Cu2PbO2 (C2/c) | lab-measured | unit cell 15.08 Å³ per atom
SnH14C3S3N3 (P-1, 170 K) | lab-measured | unit cell 11.03 Å³ per atom
Ca5Au2 (C2/c) | lab-measured | unit cell 31.50 Å³ per atom
Ca2Cu6P5 (I4/mmm, powder, tetragonal, single and double Cu-P layers, 300 K) | lab-measured | unit cell a = 4.017 Å, c = 24.663 Å
SnPbS2 (Pnma) | lab-measured | unit cell a = 11.43 Å
CsSn0.66Ge0.34Br3 (Pm-3m) | lab-measured | unit cell a = 5.774 Å
C2H2O3N4 (P21/c, 100 K) | lab-measured | unit cell 10.23 Å³ per atom
C10H6O6 (C2/c, 296 K) | lab-measured | unit cell a = 13.226 Å, b = 6.747 Å, c = 10.358 Å
Ca6Si2H6O13 (P3) | lab-measured | unit cell a = 10.035 Å, c = 7.499 Å, 12.11 Å³ per atom
AuI (P42/ncm, powder, 295 K) | lab-measured | unit cell a = 4.355 Å, c = 13.709 Å
CaAlSi (P6/mmm) | lab-measured | unit cell c = 4.399 Å
Ca10Mg2Sb9 (P42/mnm) | lab-measured | unit cell a = 11.844 Å, c = 17.297 Å, 28.88 Å³ per atom
CeAgMg (P-62m) | lab-measured | unit cell a = 7.823 Å, c = 4.331 Å
LiGa (Fd-3m) | lab-measured | unit cell a = 6.15 Å, 14.54 Å³ per atom
Co2TiSi0.5Al0.5 (Fm-3m, L2_1 cubic full Heusler with partial B2 disorder, 300 K) | lab-measured | unit cell a = 5.804 Å
BaV10O15 (Cmce) | lab-measured | unit cell a = 11.618 Å, b = 9.958 Å, c = 9.41 Å, 10.47 Å³ per atom